Ti2Co
Energy gap: 0 eV

SrTiO3
Energy gap: 3.2 eV

Li2Nd2Ti3O10
Energy gap: 3.65 eV

Sr2Ti0.6Mn0.4O4
Energy gap: 1.8 eV

Fe2TiO4
Energy gap: 2.12 eV

Sr0.93La0.07TiO3
Energy gap: 3.15 eV

Zr0.2Ti0.8S3
Energy gap: 1.19 eV

Ti2Rh
Energy gap: 0 eV

TiOsP
Energy gap: 0 eV

Ti0.995Cu0.005O2
Energy gap: 3.17 eV